MnCdTe₂ has a 2.1 eV band gap. It takes around 2.12 eV to lift an electron across the band gap of CsZnGdTe₃. Cd0.95Mn0.05Te has a band gap of 1.66 eV. For Hg₃Te₂I₂, the band gap is 1.93 eV. The band gap of USbTe is 0 eV, as it is metallic. It takes around 0.21 eV to lift an electron across the band gap of Sn1.03Te.